InOOH's bandgap is approximately 3.7 eV.

Consider zinc molybdate (ZnMoO4), which has a bandgap of 3.22 eV.

SnI2(O3F)2 is a wide-gap material whose bandgap is 4.08 eV.

PdCoO2 is a metal, with no bandgap.

The valence and conduction bands of KBa2Ta3O10 are separated by 3.5 eV.

U3F12(H2O) has a bandgap of approximately 3.8 eV.

Another example is calcium pyrovanadate, with a bandgap of 2.67 eV.

The valence and conduction bands of Sr3Fe2Cl2O5 are separated by around 2.2 eV.

CsIn0.33W1.67O6's bandgap is about 3.5 eV.

The bandgap in Ba2WO5 amounts to 3.9 eV.